Another example is zinc monosulfide (ZnS), with a bandgap of 3.67 eV. Lithium zinc thiophosphate (Eg = 3.38 eV) is a wide-gap material. Zinc (Zn) is a metal, with no bandgap. Na6ZnSe4 possesses a bandgap of 3.0 eV.